Band gap
- CeMgZn2: 0 eV
- MgYb2S4: 2.5 eV
- Mg2CoH5: 2.0 eV
- MgO: 7.8 eV
- CsMgCl3: 8.5 eV
- MgTe: 3.5 eV
- MgGa2Se4 (I-4): 2.96 eV
- Mg: 0 eV
- Mg2Ge0.6Si0.4: 0.75 eV
- LiMgP: 2.43 eV